Cu3YTe3 ($E_g$ = 0.72 eV) is a semiconductor. Bi(SbTe2)3 has a 0.17 eV energy gap. The conduction band of MoH2Te2O8 lies around 3.39 eV above its valence band. LiGaTe2 ($E_g$ = 2.31 eV) is a semiconductor. The energy gap of Bi2Te2.1Se0.9 is around 0.33 eV. SrGa2Te4's energy gap is 0.93 eV. The valence and conduction bands of Li2ZrTeO6 are separated by 4.06 eV. NdTe2 has an energy gap of 0.48 eV. In2Te3's energy gap is about 1.0 eV. Another example is CdMoTeO6, with an energy gap of approximately 3.59 eV.